How wide is the band gap in trilithium vanadate (Li3VO4)? It's 3.87 eV. The band gap in lithium iodide amounts to 6.1 eV. The band gap in Li0.02Mg0.99Zr0.99N2 amounts to 2.0 eV. LiNb0.75Ta0.25O3 is characterized by a band gap of about 4.1 eV. Lithium nickel dioxide possesses a band gap of about 0.4 eV. For Li6PS5Cl, the band gap is 3.88 eV.